Measurements on CeClO (P4/nmm) yield a unit cell of a = 4.087 Å, c = 6.854 Å, 19.08 Å³ per atom.

By experiment, one obtains for Sr2MnO1.76Cl2.24 (I4/mmm, 295 K) a unit cell of a = 4.097 Å, c = 14.994 Å.

By experiment, one obtains for La7Au3 (P63mc, 295 K) a unit cell of a = 10.573 Å.

By experiment, one obtains for SO3 (Pna21) a unit cell of a = 10.82 Å, b = 12.384 Å, c = 5.191 Å, 14.49 Å³ per atom.

Measurements on CaS (Fm-3m, powder) yield a unit cell of a = 5.689 Å.

Measurements on NH5CdC3O2S (P212121, 150 K) yield a unit cell of a = 5.631 Å, b = 9.483 Å, c = 9.542 Å, 9.80 Å³ per atom.

By experiment, one obtains for BaSi2 (P4332) a unit cell of a = 6.715 Å.

By experiment, one obtains for Ba0.996La0.004Ti0.996Fe0.004O3 (P4mm, doped, tetragonal perovskite, 300 K) a unit cell of a = 3.993 Å.